Values from experiment

By experiment, one obtains for AgAlS2 (I-42d) a unit cell of a = 5.695 Å, c = 10.26 Å.
Measurements on Bi8Se7 (P-3m1, powder) yield a unit cell of a = 4.22 Å, c = 85.65 Å.
By experiment, one obtains for NaAu2 (Fd-3m) a unit cell of a = 7.85 Å, 20.16 Å³ per atom.
Measurements on SnS1.66Se0.34 (P-3m1, CdI2-type hexagonal) yield a unit cell of a = 3.663 Å.
By experiment, one obtains for Sr0.37Ba0.63Sn5 (P6/mmm) a unit cell of a = 5.368 Å, c = 6.952 Å.
By experiment, one obtains for AsS (P21/c, 293 K) a unit cell of 24.95 Å³ per atom.
By experiment, one obtains for ZnSe2 (Pa-3) a unit cell of a = 6.293 Å.
Measurements on Fe0.75Co0.25Sb2O4 (P42/mbc, 300 K) yield a unit cell of a = 8.573 Å, c = 5.917 Å.